Band gap
- Ba3Sc2Ag2Se2O5: 2.58 eV
- Tl2SiSe3: 2.1 eV
- CsHgSbSe3: 1.65 eV
- Zn0.11Cd0.89Se: 1.82 eV